Cu0.65Ga0.615Ge0.375S2 (Eg = 2.36 eV) is a semiconductor.

CsCu2Br3 has a band gap of 3.89 eV.